BaCo₂Al₉ is a metal, with no band gap.

BaMg₃SiN₄'s band gap is 4.0 eV.

Ba₂ZnS₃ possesses a band gap of about 3.18 eV.

Ba₂AlSbS₅'s band gap is around 2.57 eV.

Ba0.42Sr0.58Si2 is a semiconductor with a band gap of 1.17 eV.

The band gap of BaRh₂ is 0 eV, as it is metallic.